ZnI2
Band gap: 4.75 eV

RbPb2Br4I
Band gap: 2.94 eV

Sb5O7I
Band gap: 3.3 eV

Cd2P3I
Band gap: 1.74 eV